Measured properties

LuB2Ru (Pnma, at a low temperature, from the heat capacity) | lab-measured | Sommerfeld coefficient 7.05 mJ/(mol K²)
YbCdSn (P-62m, from 4 to 7 K, from the heat capacity, on single crystals) | lab-measured | Sommerfeld coefficient 28 mJ/(mol K²)
BaSn5 (P6/mmm, roughly, down to 0.4 K, by relaxation calorimetry, on a single crystal) | lab-measured | Sommerfeld coefficient 10.8 mJ/(mol K²)
PdSn4 (Aea2, from the low-temperature heat capacity, on a single crystal) | lab-measured | Sommerfeld coefficient 4 mJ/(mol K²)
CeRh2Si2 (I4/mmm, in the antiferromagnetic state) | lab-measured | Sommerfeld coefficient 23 mJ/(mol K²)
CePt3B (P4mm, from the heat capacity) | lab-measured | Sommerfeld coefficient 57 mJ/(mol K²)
LaRuSi3 (I4mm, at a low temperature, by relaxation calorimetry, on a polycrystal) | lab-measured | Sommerfeld coefficient 6.5 mJ/(mol K²)
CFe2Si2Y2 (C2/m, from 2 to 17 K, from the heat capacity) | lab-measured | Sommerfeld coefficient 16.3 mJ/(mol K²)
CaSb2 (P21/m, from 0.55 to 4 K, by heat capacity, on a single crystal) | lab-measured | Sommerfeld coefficient 1.78 mJ/(mol K²)
ReO3 (Pm-3m, below 4 K, by quasi-adiabatic calorimetry, on a single crystal) | lab-measured | Sommerfeld coefficient 2.8 mJ/(mol K²)
LaRu2P2 (I4/mmm, by heat capacity, on single crystals) | lab-measured | Sommerfeld coefficient 11.5 mJ/(mol K²)
Ba2FeReO6 (Fm-3m, from 2 to 16 K, by relaxation calorimetry, on a polycrystal) | lab-measured | Sommerfeld coefficient 23.1 mJ/(mol K²)
LaRhSi3 (I4mm, at a low temperature, from the heat capacity, on a polycrystal) | lab-measured | Sommerfeld coefficient 6.04 mJ/(mol K²)
UAlRh (P-62m) | lab-measured | Sommerfeld coefficient 60 mJ/(mol K²)
VB2 (P6/mmm, from the heat capacity, on a strongly textured, nearly single-crystalline sample) | lab-measured | Sommerfeld coefficient 4 mJ/(mol K²)
La7Ir3 (P63mc, below 5 K, by heat capacity, on a single crystal) | lab-measured | Sommerfeld coefficient 49.6 mJ/(mol K²)